For CsPb2Cl1.77Br3.23, $E_g$ = 3.91 eV. CsMgCl3 is an insulator. Its bandgap is 8.5 eV. For Cs2SnI2Cl2, the bandgap is around 2.62 eV. Cs2SnI0.43Cl5.57 has a 3.32 eV bandgap.